Rb7Sb3Cl16's forbidden gap is approximately 3.27 eV.

Pb2VO2(SeO3)2Cl has a forbidden gap of 2.41 eV.

The forbidden gap in CuHgSCl amounts to 1.52 eV.

CsPbBr2.1Cl0.9 is a semiconductor whose forbidden gap is around 2.47 eV.

E_g(La3Se4Cl) = 1.75 eV.

For Cs2SnI5.28Cl0.72, E_g = 1.38 eV.

The forbidden gap of CsPbBr1.2Cl1.8 is 2.65 eV.

Cd3PCl3 is known to have a forbidden gap of around 2.7 eV.

Going from Zn2NCl to Cs2SnBr4.25Cl1.75, the forbidden gap rises from 3.21 eV to 3.33 eV.